Values from experiment

- CaTiO3 (Pnma, powder): Approximate solubility limit of Cu on the Ca site of orthorhombic CaTiO3, as x in Ca1-xCuxTiO3, for powders calcined at 800 °C in O2; at x = 0.04 and above, CaCu3Ti4O12 separates as a second phase: value (lab-measured) 0.02 Cu atoms per formula unit